The valence and conduction bands of AgYSiS4 are separated by 3.18 eV.

The gap in Tl2SiSe3 amounts to 2.1 eV.

Na2SrSiS4 possesses a gap of 3.87 eV.

The gap of Si is 1.12 eV.